Values from experiment

composition	linear thermal expansion coefficient (lab-measured) [10⁻⁶/K]
LaNiO3 (R-3c, polycrystal, 56.5% dense, 298 to 1223 K)	13.7